| Compound | Band gap (eV) |
|---|---|
| Fe2Mo3O8 | 1.0 |
| Fe3Se4 | 0 |
| HoFe0.5Cr0.5O3 | 1.94 |
| Sm(FeGe)2 | 0 |
| TlFeSe2 | 0.68 |
| KCa2Fe4As4F2 | 0 |
| Fe3Si5Y2 | 0 |
| CaRbFe4As4 | 0 |
| PrFeO3 | 1.99 |
| SrRbFe4As4 | 0 |